[experimental] AgAlO2 (Pna21, powder): band gap = 2.95 eV
[experimental] P (Cmce, absorption edge from polarised infrared reflection): band gap = 0.32 eV
[experimental] HgO (Pnma, powder, photoconductivity): band gap = 2.19 eV
[experimental] InAs (F-43m, at 2 K, by photoluminescence, on a single crystal): band gap = 0.42 eV
[experimental] CsGdZnS3 (Cmcm): band gap = 3.7 eV
[experimental] FeSi (P213, cubic, electrical resistivity): band gap = 0.06 eV
[experimental] Cu2ZnSnSe4 (I-4): band gap = 1.0 eV
[experimental] K0.8Fe1.6Se2 (I4/m, sqrt5 x sqrt5 x 1 Fe-vacancy-ordered antiferromagnetic phase, STM and infrared spectroscopy (quoted)): band gap = 0.5 eV
[experimental] CrSi2 (P6222, hexagonal C40, quoted from earlier experiments): band gap = 0.4 eV
[experimental] Zn0.94Ga0.06O (P63mc, film, Tauc plot from transmittance): band gap = 3.28 eV
[experimental] BaSe3 (P-421m, powder, optical absorption edge): band gap = 1.6 eV
[experimental] Ga1.952Cu0.048O3 (C2/m, film, UV-vis absorption): band gap = 4.8 eV
[experimental] Zn4B6O13 (I-43m, UV cutoff edge in transmission): band gap = 5.71 eV
[experimental] WS2 (P63/mmc, film, 1 layer, UPS and inverse photoemission): band gap = 2.43 eV
[experimental] YNbO4 (C2/c, powder, monoclinic fergusonite, diffuse reflectance, 300 K): band gap = 4.56 eV
[experimental] LaSeF (P4/nmm): band gap = 2.2 eV
[experimental] GaN0.999931C0.000069 (F-43m, film, photoluminescence excitation edge, 10 K): band gap = 3.31 eV
[experimental] PtTe2 (P-3m1, monolayer, 1T monolayer, scanning tunneling spectroscopy): band gap = 0.51 eV
[experimental] CuC0.99S0.99N0.99I0.01 (R3m, 3-layer polytype, film, optical absorption edge): band gap = 3.81 eV
[experimental] Cd0.98Cu0.02S (P63mc, film, UV-visible absorption): band gap = 2.36 eV
[experimental] In0.98Ga1.02P2 (F-43m, spectroscopic ellipsometry, 295 K): band gap = 1.85 eV
[experimental] P (Cmce, surface, black phosphorus (orthorhombic, layered), scanning tunnelling spectroscopy, 77 K): band gap = 0.26 eV
[experimental] SnNb2O6 (C2/c, powder, foordite, monoclinic, UV-vis diffuse reflectance): band gap = 2.12 eV
[experimental] CaMg1.42Zn0.58N2 (P-3m1, trigonal P-3m1 solid solution, photoluminescence, 300 K): band gap = 2.8 eV
[experimental] LaCuTeO (P4/nmm, powder, optical measurement): band gap = 2.4 eV
[experimental] Lu0.5Er0.5VO4 (I41/amd, diffuse reflectance): band gap = 3.68 eV
[experimental] PtSe2 (P-3m1, monolayer, 1T, scanning tunnelling spectroscopy): band gap = 1.95 eV
[experimental] In6SbP5 (F-43m, fit to optical absorption spectrum (Reihlen et al. 1990), 10 K): band gap = 1.03 eV
[experimental] CuGa0.3Al0.7O2 (Pna21, optical): band gap = 2.1 eV
[experimental] Ca3Co2O6 (R-3c, film, 100 nm, optical absorption): band gap = 1.55 eV
[experimental] ZnSe (F-43m, film, optical transmission): band gap = 2.68 eV
[experimental] Gd2O3 (Ia-3, film, rounded value quoted from Badylevich et al. 2007): band gap = 6.0 eV